WS2 (P63/mmc, 2H) by measurement -> band gap 1.35 eV